For FeSb₂Te, the gap is around 0.27 eV.

What is the gap of RbSb? It is about 0.88 eV.

Nb₃Sb has no gap: it is a metal.

EuZn₂Sb₂ has a gap of about 0.45 eV.

For Sr₃SbN, $E_g$ = 1.15 eV.

Sr₂Sb₂O₇ ($E_g$ = 4.0 eV) is a wide-gap material.